Measured properties

InCuS2 (I-42d): Ag fraction x in Cu1-xAgxInS2 above which the linear thermal expansion along c is negative (the c axis shrinks on heating for 0.55 < x < 1); X-ray study over 80-650 K | measured | value 0.55 Ag fraction x